According to lab measurements, CsGaSe2O6 (C2/m, 173 K) has a unit cell of 16.47 Å³ per atom.